BaAlBO3F2 has a 7.52 eV band gap. $E_g$(AlAs) = 2.16 eV.